With a band gap of approximately 3.14 eV, SrLa2Ti3O10 is a wide-gap material. La has a band gap of 0 eV. It is a metal.